Bandgap
- SnS0.4Se1.6: 1.41 eV
- Cs₂Hg₃S₄: 2.81 eV
- La₃GaS₅O: 2.3 eV
- Mo₆S₈Tb: 0 eV
- GeS0.15Se0.85: 1.21 eV
- Sr₂CoGe₂S₆O: 2.77 eV